Experimental results

SiO2 (P3121, polycrystal, 295 K): Pressure derivative of the thermal diffusivity (not conductivity) of polycrystalline alpha-quartz at room temperature, from measurements up to 33 kbar; positive means that the diffusivity rises with pressure | experimental | value 4.5 1e-4 cm2/s per kbar
SiO2 (P3121, along c, 295 K): Pressure derivative of the thermal diffusivity (not conductivity) of alpha-quartz along the c axis at room temperature, from measurements up to 33 kbar; positive means that the diffusivity rises with pressure | experimental | value 5.6 1e-4 cm2/s per kbar